Some typical values of the forbidden gap are 1.92 eV for KAgCdS₂ and 1.75 eV for Cs1.96K0.04AgBiBr6.